MnCdTe₂ has a 2.1 eV energy gap. MnSiN₂ is a wide-gap material with an energy gap of 3.5 eV.